YCo3B2 is a metal (Eg = 0 eV). How wide is the band gap in Y3Ga5O12? It's approximately 6.6 eV. The band gap of Sr2YNbO6 is around 3.9 eV. YCo2 has no band gap: it is a metal. How wide is the band gap in YH3? It's 2.45 eV. The conduction band of Y4O4Se2.83 lies approximately 1.28 eV above its valence band.